The valence and conduction bands of BiCuSeO are separated by 0.8 eV.

The accepted value for the band gap of La2PbSe4 is around 1.26 eV.

Triiron tetraselenide is a metal, with no band gap.

Take the band gap of Pb2NbO2(SeO3)2Cl to be about 3.67 eV.

The accepted value for the band gap of SnS1.25Se0.75 is 1.71 eV.

Ag2SnSe3 is known to have a band gap of 0.81 eV.